Consider YbVO4, which has a bandgap of 3.79 eV. With a bandgap of approximately 2.61 eV, CsYbZnS3 is a semiconductor. YGeAu has a bandgap of 0 eV. It is a metal. With a bandgap of 7.5 eV, Cs2LiYCl6 is an insulator.